BaZn(SeO3)2's band gap is 3.8 eV. The conduction band of Sr18Ge9O5S31 lies 3.61 eV above its valence band. NaV2O5 has a band gap of approximately 0.9 eV. SnPbO3 is a semiconductor whose band gap is about 2.8 eV. Eg(Zn0.5Mg0.5Ga2O4) = 4.75 eV. For BaAl2O4, Eg = 5.8 eV.